Some typical values of the forbidden gap are 3.17 eV for lead selenite (PbSeO3) and 4.5 eV for Ca2InSbO6.